Ir₂Ga₉ has no band gap: it is a metal. The band gap of LaIrGe₃ is 0 eV, as it is metallic. Ir₆In₃₂S₂₁'s band gap is 1.48 eV. Ir₃Lu has a band gap of 0 eV. It is a metal. It takes 0.4 eV to lift an electron across the band gap of Y₂Ir₂O₇. LaIrP is a metal ($E_g$ = 0 eV).